| Compound | E_g (eV) |
|---|---|
| Ca3AlSb3 | 0.65 |
| CrSb | 0 |